The conduction band of CaTa4O11 lies approximately 4.4 eV above its valence band.

Going from CsAu(IO3)4 to Ba3Sc2Cu2Se2O5, the band gap rises from 2.6 eV to 3.09 eV.

The band gap of Bi2O2(BO2(OH)) is 2.85 eV.